Eg(BiMnVO5) = 1.8 eV.

The accepted value for the band gap of Cs3Sb1.86Bi0.14Cl9 is 2.88 eV.

For Pd3Bi2Se2, the band gap is zero.

Take the band gap of Bi2CrO6 to be about 2.05 eV.